KEuGeS₄ exhibits an energy gap of 1.71 eV. CsEuBr₃ has a 2.9 eV energy gap. The energy gap of CdEr₂S₄ is about 1.8 eV. RbEr₂AsS₇'s energy gap is 2.42 eV.